- TiN (Fm-3m, rocksalt): unit cell (lab-measured) a = 4.24 Å
- Cs2PtCl4 (Cmcm): unit cell (lab-measured) a = 10.4 Å, b = 10.13 Å, c = 9.96 Å, 37.5 Å³ per atom
- CoF2 (P42/mnm, rutile, 300 K): unit cell (lab-measured) a = 4.7 Å, c = 3.18 Å
- C12H7S (C2/c, 113 K): unit cell (lab-measured) 10.8 Å³ per atom
- TbTaO4 (P2/c, powder, 300 K): unit cell (lab-measured) a = 5.14 Å
- RbAg3S2 (C2/m): unit cell (lab-measured) 23.1 Å³ per atom
- AgAsF7 (Pnma): unit cell (lab-measured) a = 7.58 Å, b = 6.97 Å, c = 9.79 Å, 14.4 Å³ per atom
- HgH10N2Cl4O (Pbam, 299 K): unit cell (lab-measured) a = 8.47 Å, b = 11.93 Å, c = 9.2 Å, 12.9 Å³ per atom
- SrCaCoOsO6 (P21/c, 300 K): unit cell (lab-measured) a = 5.52 Å, b = 5.54 Å
- Yb0.92Sc1.10Al5.98 (Pm-3m): unit cell (lab-measured) a = 4.13 Å
- LaCoO3 (R-3c, nanostructure): unit cell (lab-measured) a = 5.44 Å, c = 13.11 Å
- Co (P63/mmc, hcp): unit cell (lab-measured) a = 2.5 Å, c = 4.06 Å
- Sc2GaB2Rh5 (P4/mbm): unit cell (lab-measured) a = 9.25 Å, c = 3.05 Å, 13.1 Å³ per atom
- U3Sb4 (I-43d): unit cell (lab-measured) a = 9.1 Å, 26.9 Å³ per atom
- ThMn12 (I4/mmm): unit cell (lab-measured) a = 8.74 Å, c = 4.95 Å, 14.5 Å³ per atom
- Ca3TaGa1.5Al1.5Si2O14 (P321): unit cell (lab-measured) a = 8.06 Å, c = 4.95 Å
- H6C6NClO2 (P21/c, 298 K): unit cell (lab-measured) 11.2 Å³ per atom
- C2H3O2N3 (P21/c, 173 K): unit cell (lab-measured) 9.4 Å³ per atom
- Zr0.222Hf0.778SiO4 (I41/amd): unit cell (lab-measured) c = 5.96 Å
- KOsF6 (R-3, powder): unit cell (lab-measured) c = 7.49 Å
- C8H12O3 (P-1, 200 K): unit cell (lab-measured) 8.9 Å³ per atom
- BaCo0.85Ni0.15S2 (P4/nmm, 300 K): unit cell (lab-measured) a = 4.51 Å, c = 8.93 Å
- RbCl (Fm-3m): unit cell (lab-measured) a = 6.58 Å, 35.6 Å³ per atom
- YMn2.06Zn12.23Al7.71 (Fd-3m, doped, cubic CeCr2Al20-type, 300 K): unit cell (lab-measured) a = 14.18 Å
- Mn3WO6 (R3, powder, Ni3TeO6-type, hexagonal setting, 290 K): unit cell (lab-measured) a = 5.32 Å, c = 14.06 Å
- SrYSi4N7 (P63mc): unit cell (lab-measured) a = 6 Å, c = 9.66 Å, 11.6 Å³ per atom
- K2SbAu (Cmcm): unit cell (lab-measured) a = 10.45 Å
- KNdP4O12 (C2/c): unit cell (lab-measured) 13.5 Å³ per atom
- SiO2 (Cc, 298 K): unit cell (lab-measured) 14.7 Å³ per atom
- Ni0.985Al0.015O (Fm-3m, film): unit cell (lab-measured) a = 4.19 Å
- CeTe3 (Ama2): unit cell (lab-measured) a = 4.38 Å, b = 25.97 Å, c = 4.37 Å, 31.1 Å³ per atom
- MgGa2O4 (Fd-3m): unit cell (lab-measured) a = 8.28 Å